With a band gap of about 1.66 eV, HfS1.2Se0.8 is a semiconductor.

The band gap of Hf2InC is 0 eV, as it is metallic.